Band gap
- CsSc(SeO3)2: 5.2 eV
- PrZnAsO: 1.9 eV
- LiNiO2: 0.4 eV
- AlPO4: 8.1 eV
- BiOIO3: 3.2 eV
- SnO: 0.7 eV
- BaNbO2N: 1.7 eV
- Ca2CuO3: 1.7 eV
- Sr2ZnMoO6: 2.7 eV
- GdV2BiO8: 2.6 eV